Band-gap energy
- Ba3SiO: 0.62 eV
- GdSi2: 0 eV
- Lu2SiO5: 6.6 eV
- ZnSiAs2: 1.7 eV